Table 8. Band gap of some solids
Material	$E_g$ (eV)
AlRu	0
Ru	0
Cr3Ru	0
RuTe2	0.25